| Compound | E_g (eV) |
|---|---|
| UIrGa | 0 |
| Pt2SnU2 | 0 |
| UPt2 | 0 |
| Ru2UZn20 | 0 |
| UIn3 | 0 |
| UO3 | 2.3 |